Hg4BiS2Cl5 has a bandgap of around 2.52 eV. Pb3.0SBr2.6I1.5 is a semiconductor whose bandgap is about 2.33 eV.